Reported measurements

LiCl (P63mc, film, 223 K) was studied experimentally, and its unit cell equals a = 3.852 Å, c = 6.118 Å.
As measured, S (P212121) is found to have a unit cell of a = 7.581 Å, b = 11.441 Å, c = 21.152 Å, 25.48 Å³ per atom.
As measured, Ba1.88Ta15O32 (R-3) is found to have a unit cell of a = 7.789 Å, c = 35.481 Å.
EuTbCuSe3 (Pnma, powder) was studied experimentally, and its unit cell equals a = 10.603 Å, b = 4.084 Å, c = 13.393 Å.